- PbSe (Fm-3m): unit cell (experimental) a = 6.12 Å, 28.7 Å³ per atom
- BiClO (P4/nmm): unit cell (experimental) a = 3.89 Å, c = 7.37 Å, 18.6 Å³ per atom
- Na4UC3O11 (Cc, 298 K): unit cell (experimental) 12.7 Å³ per atom
- Rb2PdI6 (Fm-3m): unit cell (experimental) a = 11.19 Å, 38.9 Å³ per atom
- TePb (Fm-3m, 298 K): unit cell (experimental) a = 6.45 Å, 33.6 Å³ per atom
- SnSe (Pnma, orthorhombic layered Pnma): unit cell (experimental) c = 4.45 Å
- Dy4Mo4O11 (Pbam, 293 K): unit cell (experimental) a = 10.71 Å, b = 15.87 Å, c = 5.66 Å, 12.7 Å³ per atom
- AlH3 (Pnnm, 293 K): unit cell (experimental) a = 5.38 Å, b = 7.36 Å, c = 5.78 Å, 9.5 Å³ per atom
- Ba4CeRu3O12 (C2/m, powder): unit cell (experimental) a = 10.17 Å, b = 5.88 Å, c = 29.37 Å
- USiPbO6 (P21/c): unit cell (experimental) 16.5 Å³ per atom
- CrFeAs (P-62m, powder): unit cell (experimental) a = 6.07 Å, c = 3.66 Å
- BaRu0.65Fe0.35O3 (P63/mmc, 6-layer polytype, 300 K): unit cell (experimental) a = 5.73 Å, c = 14.08 Å
- H5C3N2Cl (P21/c, 150 K): unit cell (experimental) 10.0 Å³ per atom
- Ba4Ge3S9Cl2 (P63, 293 K): unit cell (experimental) a = 9.82 Å, c = 12.05 Å, 28.0 Å³ per atom
- Pd0.79209Ag0.20791 (Fm-3m, film): unit cell (experimental) a = 3.94 Å
- Gd2Al1.6Ge5.4 (C2/m): unit cell (experimental) a = 8.05 Å, b = 8.36 Å, c = 10.57 Å
- YMgGa (P-62m, 293 K): unit cell (experimental) a = 7.27 Å, c = 4.42 Å, 22.5 Å³ per atom
- SnS2 (P-3m1, 1T layered): unit cell (experimental) a = 3.65 Å, c = 5.9 Å
- Pr16Au3Al10 (P-62m, hexagonal La16Al13 type, Au/Al mixing): unit cell (experimental) a = 8.94 Å, c = 10.95 Å
- C14H5F5O3S (P2/c, 100 K): unit cell (experimental) 11.4 Å³ per atom
- CaC4O11N3H9Cl2 (P-1, 296 K): unit cell (experimental) 10.9 Å³ per atom
- Zn0.9966Mo0.0034O (P63mc, film): unit cell (experimental) a = 3.25 Å, c = 5.21 Å
- Al1.995Fe0.005SiO5 (Pnma, 296 K): unit cell (experimental) c = 7.48 Å
- C3H4O (P-1, 301 K): unit cell (experimental) 9.1 Å³ per atom